[experimental] NiSe2 (Pa-3, 295 K): Approximate Se content x in NiS2-xSex at the room-temperature metal-insulator transition: NiSe2 (x = 2) stays a gapless metal as S replaces Se, and a gap opens only below this x (about 70% of the Se replaced by S): value = 0.6 x in NiS2-xSex